Another example is Nb₃Br₈, with a bandgap of about 0.37 eV.

The bandgap of Nb₂P₅ is 0 eV, as it is metallic.